Cs2Hg6S7 has a band gap of around 1.63 eV.

CsTaN2 is known to have a band gap of 2.2 eV.

Cs2SnCl2.57Br3.43's band gap is around 3.51 eV.

The band gap is 2.47 eV in Cs3Bi0.4Sb1.6Br9, against 1.8 eV in Cs3BAs2.

CsZnErTe3 is a semiconductor. Its band gap is 2.12 eV.

CsZnAgS2 possesses a band gap of approximately 2.12 eV.

Chromium(III) oxide (Cr2O3) has a wider band gap (3.4 eV) than terbium chromite (TbCrO3) (3.27 eV).

The band gap in chromium antimony trisulfide (CrSbS3) amounts to 0.9 eV.